Table 9. Bandgap of some solids
Material	$E_g$ (eV)
Bi0.3Sb1.7Te3	0.2
Pd3Te	0
BiPdTe	0
PbTe0.45Se0.35S0.2	0.34
Cs2Te	3.3
Cu2ZnSiTe4	1.47
Zn0.1Cd0.9Te0.1S0.9	2.16
ZnSe0.91Te0.09	2.42
Zn0.88Mn0.12Te	2.32
Ba2YGaTe5	1.08